Experimental results

Researchers measured LiO7P2V (P21, from LiVP₂O₇ to about Li₀.₅VP₂O₇, by cycling in lithium cells, on a powder, for Li) and found that its electrode voltage is 4.1 V.

Researchers measured LiCoO2 (R-3m, roughly, from Li₀.₉₅CoO₂ to Li₀.₇₅CoO₂, at room temperature, by cyclic voltammetry, on a polycrystalline film, for Li) and found that its electrode voltage is 3.9 V.

Researchers measured Li2Sb (P-62c, between Li₂Sb and Sb, at room temperature, from plateaus in the voltage curve, for Li) and found that its electrode voltage is 0.956 V.